Reported measurements

When K3CoN6O12 (Fm-3) is measured, the unit cell is a = 10.46 Å, 13.01 Å³ per atom.

Researchers measured MnO (Fm-3m, rocksalt, 300 K) and found that its unit cell is a = 4.445 Å.

Researchers measured Ba2Cu3(SeO)2 (I4/mmm, powder) and found that its unit cell is a = 4.088 Å, c = 19.689 Å.

When BaLa2MnS5 (I4/mcm) is measured, the unit cell is a = 7.997 Å, c = 13.854 Å, 24.61 Å³ per atom.